Reported measurements

When Re (P63/mmc, for ¹⁸⁷Re, at 4.2 K, by nuclear acoustic resonance, for Re) is measured, the quadrupole coupling is 255.48 MHz.

When K2MoO4 (C2/m, for ⁹⁵Mo, by magic-angle-spinning NMR, on a powder, for Mo) is measured, the quadrupole coupling is 1.26 MHz.

When BaGa2 (P6/mmm, for ⁶⁹Ga, by nuclear magnetic resonance, on a powder, for Ga) is measured, the quadrupole coupling is 18.4 MHz.

When Ge3Bi2O9 (P63/m, for ²⁰⁹Bi, at 77 K, by nuclear quadrupole resonance, on a powder, for Bi) is measured, the quadrupole coupling is 618.82 MHz.

When BaCO3 (Pnma, for ¹³⁷Ba, by nuclear magnetic resonance, for Ba) is measured, the quadrupole coupling is 17.4 MHz.

Researchers measured AlN (P63mc, for ²⁷Al, by nuclear magnetic resonance, on a single crystal, for Al) and found that its quadrupole coupling is 1.914 MHz.

Researchers measured CaH2 (Pnma, give or take 0.1, for ⁴³Ca, by solid-state nuclear magnetic resonance, on a powder, for Ca) and found that its quadrupole coupling is 1.2 MHz.

When NaGaO2 (Pna21, for ⁶⁹Ga, by solid-state NMR, on a powder, for Ga) is measured, the quadrupole coupling is 5.84 MHz.

When Cs2SO4 (Pnma, give or take 0.05, for ³³S, by solid-state NMR, for S) is measured, the quadrupole coupling is 0.813 MHz.

Researchers measured Li3VO4 (Pmn21, for ⁵¹V, at room temperature, by nuclear magnetic resonance, on a single crystal, for V) and found that its quadrupole coupling is 1.44 MHz.

Researchers measured LaCl3 (P63/m, for ³⁵Cl, at about 293 K, by solid-state NMR, on a powder, for Cl) and found that its quadrupole coupling is 7.91 MHz.

Researchers measured Zn (P63/mmc, for ⁶⁷Zn, at 4.2 K, by Mössbauer spectroscopy, on a polycrystal, for Zn) and found that its quadrupole coupling is 12.34 MHz.